Experimental results

compound	value (experimental) [MHz]
CsCdF3 (Pm-3m): Anisotropic 19F superhyperfine constant A_p (uncertainty 5 MHz) of the equatorial fluorines around dilute Cu2+ on the Cd site of CsCdF3, in the Jahn-Teller elongated CuF6 unit at low temperature; it reflects the unpaired spin transferred from Cu to F 2p-sigma orbitals	76
KZnF3 (Pm-3m): Anisotropic fluorine superhyperfine constant Ap (uncertainty 5 MHz) of the Jahn-Teller elongated CuF6 unit of dilute Cu2+ on the Zn site of KZnF3 at low temperature, a measure of the spin transferred to the equatorial F 2p-sigma orbitals	68